Some typical values of the band gap are 1.94 eV for Er2Ti2S2O5 and 2.86 eV for Bi12SnO20.